What is the bandgap of nickel cobalt sulphide? It has none, as it is a metal. La₄InSbS₉ (E_g = 2.07 eV) is a semiconductor. CdS (wurtzite) is a semiconductor whose bandgap is about 2.42 eV. Going from La₂CuSbS₅ to Tl₄GeS₄, the bandgap rises from 2.06 eV to 2.1 eV. E_g(Ba₂ThS₆) = 2.46 eV. K(NiS)₂ is a metallic conductor, and has no bandgap. Another example is C₂₂H₂₂N₂O₂S₂, with a bandgap of 2.73 eV. AgBi₃S₅ has a 0.6 eV bandgap. HfS1.6Se0.4 possesses a bandgap of around 1.73 eV.